KNaFeSi4O10 (P-1) by measurement -> unit cell 13.68 Å³ per atom